## InP (F-43m)
Experimental results
melting point: 1340 K

## MgZn2 (P63/mmc, roughly)
Experimental results
melting point: 860 K

## RbCaF3 (Pm-3m)
Experimental results
melting point: 1383 K

## CsCl (Fm-3m)
Experimental results
melting point: 918 K

## TlCuSe (P4/nmm, polycrystal)
Experimental results
melting point: 710 K

## Mn2Sb (P4/nmm, polycrystal)
Experimental results
melting point: 1174 K

## TlSn2I5 (I4/mcm)
Experimental results
melting point: 587 K

## SmPO4 (P21/c)
Experimental results
melting point: 2189 K

## Ga2Te3 (F-43m)
Experimental results
melting point: 1065 K

## LaMg3 (Fm-3m)
Experimental results
melting point: 1073 K

## Tb2S3 (I-43d, polycrystal)
Experimental results
melting point: 2026 K

## Cl4MoO (P-1)
Experimental results
melting point: 373 K

## BeO (P42/mnm)
Experimental results
melting point: 2851 K

## BaMgF4 (Cmc21)
Experimental results
melting point: 1193 K

## GdBi (Fm-3m)
Experimental results
melting point: 2043 K

## Ag8SiS6 (F-43m, polycrystal)
Experimental results
melting point: 1231 K

## NdGaO3 (Pnma)
Experimental results
melting point: 1873 K

## Bi2Se3 (R-3m)
Experimental results
melting point: 978 K

## V5Si3 (I4/mcm)
Experimental results
melting point: 2283 K

## Li2CdGeS4 (Pmn21)
Experimental results
melting point: 1163 K

## Rb3LaI6 (Fm-3m)
Experimental results
melting point: 856 K

## Tm2O3 (P63/mmc)
Experimental results
melting point: 2689 K

## C19H24N2O4 (C2/c)
Experimental results
melting point: 386 K

## PbMoO4 (I41/a)
Experimental results
melting point: 1343 K